It takes 2.24 eV to lift an electron across the band gap of Bi₄Cl₃IO₄.

Niobium dioxide (NbO₂) is a semiconductor with a band gap of about 0.88 eV.